Band gap
- Lu3NbO7: 3.8 eV
- terbium orthochromite: 3.27 eV
- dizinc titanate (Zn2TiO4): 3.44 eV
- sodium nitrite: 3.14 eV
- beryllium aluminium oxide (BeAl2O4): 9.0 eV
- Sr2MnGe2OS6: 3.2 eV